Dy4Ti(SeO)4
Bandgap: 0.31 eV

Cs2SnAs2Se9
Bandgap: 1.45 eV

AgTlSe2
Bandgap: 0.72 eV

Al2Se3
Bandgap: 3.1 eV